PrFe4P12 is a metal, with no forbidden gap. FeNiSb6 is known to have a forbidden gap of around 0.16 eV. The forbidden gap of LaFePO is 0 eV, as it is metallic. LaFe4Sb12 is a metallic conductor, and has no forbidden gap.